Some typical values of the band gap are 0 eV for CeCo₉Si₄, 4.6 eV for lithium cobalt phosphate, 0 eV for CoTa₃S₆, 0 eV for UCo₂Zn₂₀, 3.35 eV for cobalt dichloride, 0 eV for UCo₂, 0 eV for TiCo, 0 eV for Co₂Nb, 0 eV for Co₂CrAl and 0.6 eV for CoGeTe.